Some typical values of the band gap are 3.94 eV for Li2SrSiS4 and 3.9 eV for Ca2.5Sr0.5Ti2O7.